Going from AsP to ZnSiP₂, the gap rises from 0.23 eV to 2.1 eV. For CeZn₃P₃, Eg = 0.37 eV. The gap of KEuPSe₄ is 1.88 eV. The accepted value for the gap of Ag₃PS₄ is 2.43 eV. The gap of Eu₃In₂P₄ is approximately 0.5 eV.